Experimental results

Ti2Sn (P63/mmc, polycrystal, 1173 K): Solid solubility of Nb (replacing Ti) in Ti2Sn at 1173 K, as a percentage of all atoms and stated as a lower bound: the highest Nb content measured in the Ti2Sn phase (Ti51.7Nb12.2Sn36.1), in equilibrium with Ti3Sn and Ti3Nb3Sn2 | lab-measured | value 12.2 at.% Nb